Take the band gap of HgBi2S4 to be 1.41 eV. The band gap of Hg7InS6Cl5 is 2.54 eV.